| Compound | Band gap (eV) |
|---|---|
| CePd2Al | 0 |
| Pm | 0 |
| BaPrCuS3 | 2.1 |
| Pr0.5Sr0.5MnO3 | 0.3 |
| Lu0.5Pr0.5VO4 | 3.21 |
| PrFeO3 | 1.99 |